Experimental results

| formula | resistivity [μΩ cm], lab-measured |
|---|---|
| Y (P63/mmc, polycrystal, 295 K) | 59.6 |
| Nb2AlC (P63/mmc, 295 K) | 39 |
| Sr2Re3O9 (Im-3, KSbO3-type cubic, 300 K) | 81 |
| MoO2 (P21/c, monoclinic, 300 K) | 96 |
| Lu(FeGe)2 (I4/mmm, in the basal plane, 295 K) | 200 |
| MnPt (P4/mmm, polycrystal, 300 K) | 21 |
| Mg (P63/mmc, in the basal plane, 293 K) | 4.55 |
| PdSb2 (Pa-3, pyrite-type cubic, 300 K) | 75.9 |
| ThC2 (C2/c, 298 K) | 30 |
| NdCoAsO (P4/nmm, polycrystal, 300 K) | 360 |
| Ni3Sn (P63/mmc, along c, 300 K) | 6.5 |
| NbO (Pm-3m, 295 K) | 21 |
| Tb (P63/mmc, along c, 295 K) | 101.5 |
| As3W2 (C2/m, along b, 295 K) | 315 |
| LiV2O4 (Fd-3m, 295 K) | 800 |
| Ta (Im-3m, polycrystal, 293 K) | 13.1 |
| Ni (Fm-3m, 300 K) | 7.5 |
| U3Sb4Co3 (I-43d, 300 K) | 430 |
| Ni4Mo (I4/m, 298 K) | 48 |
| Ni80Fe20 (Fm-3m, fcc solid solution, 295 K) | 14.5 |
| TiSi2 (Fddd, film, 295 K) | 12 |
| Zr4Pd2O (Fd-3m, polycrystal, 300 K) | 320 |
| CaFeAsF (P4/nmm, along c, 295 K) | 230000 |
| Ti6Ni16Si7 (Fm-3m, polycrystal, 300 K) | 1500 |